Laboratory data

Experiment gives SiO2 (P3221) a bulk modulus of 38.3 GPa.
Experiments find that Nb0.25Mo0.75B2 (P6/mmm) has a bulk modulus of 272 GPa.
Experiments find that Fe2O3 (R-3c, corundum type (alpha)) has a bulk modulus of 207 GPa.
Experiment gives CeNi (Cmcm, powder, 298 K) a bulk modulus of 22 GPa.
Experiment gives Sr2VO4 (I4/mmm, powder) a bulk modulus of 135 GPa.
Experiment gives PbTe (Fm-3m) a bulk modulus of 39.8 GPa.
Experiment gives MgF2 (P42/mnm, 298 K) a bulk modulus of 101.9 GPa.
Experiments find that CeVO4 (I41/amd, powder, zircon) has a bulk modulus of 118.9 GPa.
Experiment gives Mg2TiO4 (Fd-3m) a bulk modulus of 175 GPa.
Experiment gives CuFeS2 (I-42d, powder, chalcopyrite, tetragonal) a bulk modulus of 69.9 GPa.
Experiment gives PtN2 (Pa-3) a bulk modulus of 354 GPa.
Experiments find that B6O (R-3m, polycrystal) has a bulk modulus of 230 GPa.
Experiment gives CaMg2Bi2 (P-3m1) a bulk modulus of 37 GPa.
Experiments find that H2O (I41/amd, powder, 93 K) has a bulk modulus of 18.7 GPa.
Experiment gives Mo3Sb7 (Im-3m, cubic, 300 K) a bulk modulus of 112 GPa.
Experiments find that ZrH2 (I4/mmm, powder, body-centred tetragonal) has a bulk modulus of 119 GPa.
Experiments find that YSb (Fm-3m, powder) has a bulk modulus of 58 GPa.
Experiments find that CeGa2 (P6/mmm, powder) has a bulk modulus of 72 GPa.
Experiments find that CaC2 (I4/mmm, powder, CaC2-I, tetragonal) has a bulk modulus of 62 GPa.
Experiment gives HgTe (F-43m) a bulk modulus of 42.3 GPa.
Experiment gives Cr2GaC (P63/mmc, powder) a bulk modulus of 188 GPa.
Experiments find that Cu2O (Pn-3m, cubic cuprite-type) has a bulk modulus of 114.4 GPa.
Experiment gives B6O (R-3m, polycrystal, 99% dense) a bulk modulus of 243 GPa.
Experiment gives ErVO4 (I41/amd) a bulk modulus of 134 GPa.
Experiments find that MgO (Fm-3m, rocksalt) has a bulk modulus of 161.6 GPa.
Experiment gives SnO2 (Pa-3, powder) a bulk modulus of 246 GPa.
Experiments find that SiO2 (P42/mnm, rutile type) has a bulk modulus of 306 GPa.
Experiments find that Lu (P63/mmc) has a bulk modulus of 47.6 GPa.
Experiment gives Au0.35Pd0.65Te2 (P-3m1) a bulk modulus of 58.6 GPa.
Experiments find that BaSO4 (Pnma, 295 K) has a bulk modulus of 55 GPa.
Experiment gives Ti3SiC2 (P63/mmc, polycrystal) a bulk modulus of 187 GPa.
Experiment gives MgMn2O4 (I41/amd, powder, tetragonal spinel) a bulk modulus of 155.1 GPa.